Band gap
- Bi6Fe2Ti3O18: 2.5 eV
- BiPO4 (P21/c): 3.85 eV
- bismuth nickelate (BiNiO3): 1.1 eV
- CuBi(PSe3)2: 1.2 eV